$E_g$(CeCd3P3) = 0.75 eV. The valence and conduction bands of CaCd2P2 are separated by 1.58 eV. Cs2MnP2Se6's band gap is about 2.19 eV. Take the band gap of RbPbPSe4 to be approximately 2.07 eV.